Table 1. Band gap of some solids
Material	$E_g$ (eV)
CsPbBr0.9Cl2.1	2.72
Cs2TiI6	1.02
Cs2Au2I6	1.31
Cs2Sb2Sn3S10	2.34
CsLaGeS4	3.6
Cs2HgGe3S8	3.27
Cs2WO1.3Cl4.7	1.35
CsHgSbSe3	1.65
CsBaAsS4	2.91
CsCa2Nb3O10	3.65